The accepted value for the bandgap of Bi(SbTe₂)₃ is 0.17 eV.

CuTe₂I exhibits a bandgap of 1.2 eV.

What is the bandgap of Cd0.908Zn0.092Te? It is around 1.56 eV.

It takes 1.73 eV to lift an electron across the bandgap of Cs₂TeBr₄I₂.

Te₂Pd has no bandgap: it is a metal.

How wide is the bandgap in PbBi₂Te₄? It's 0.2 eV.

The valence and conduction bands of PbTe0.5Se0.35S0.15 are separated by about 0.33 eV.

AuIn₅Te₈ has a bandgap of approximately 0.77 eV.

Cd0.9482Zn0.0518Te is a semiconductor with a bandgap of approximately 1.54 eV.

Ge(BiTe₂)₂ is characterized by a bandgap of around 0.2 eV.